| Compound | E_g (eV) |
|---|---|
| Cs2ZnSn3Se8 | 2.12 |
| CsGaSe3 | 2.17 |
| CsHfCuSe3 | 1.2 |
| Cs2Sb2Sn3S10 | 2.34 |
| CsPbBr0.6Cl2.4 | 2.79 |
| CsB3O5 | 7.42 |